| Compound | $E_g$ (eV) |
|---|---|
| Ga2SeTe2 | 1.27 |
| NdTe2 | 0.48 |